Bandgap
- TaGe0.5Si1.5: 0 eV
- SiHO0.14: 2.47 eV
- MgSiP2: 2.03 eV
- ZrSiO4: 6.5 eV
- KYbSiS4: 2.34 eV
- SiO2: 9.0 eV
- CeSi2: 0 eV
- Ge0.8Si0.2: 0.86 eV
- SiP: 1.71 eV
- Ir3Si5: 1.2 eV